GeSnS3 is characterized by a band gap of 2.23 eV.

The band gap is 1.65 eV in GeS, against 1.63 eV in Cu2ZnGeSe4.

The band gap of Sr1.3Pb0.7GeSe4 (1.65 eV) is narrower than that of Cu1.10Ga1.09Ge0.91S4 (2.49 eV).

Pb2GeS4 possesses a band gap of around 2.29 eV.

Ge5Ir3La2 is a metallic conductor, and has no band gap.

UGe2 has a band gap of 0 eV. It is a metal.

Cu2PbGeS4 is a semiconductor with a band gap of about 1.55 eV.

Consider Cu2EuGeSe4, which has a band gap of 1.74 eV.